Vanadium diboride is a metallic conductor, and has no band gap. Barium metaborate ($E_g$ = 6.2 eV) is an insulator. Dimanganese boride has a band gap of 0 eV. It is a metal. Yttrium diboride is a metallic conductor, and has no band gap.